Lu is a metal (E_g = 0 eV).

LuCo2 has no band gap: it is a metal.

LuRh5 is a metallic conductor, and has no band gap.

How wide is the band gap in LuFe2O4? It's 0.5 eV.

For Os2Lu, the band gap is zero.

Lu2Si2O7 is an insulator whose band gap is 7.15 eV.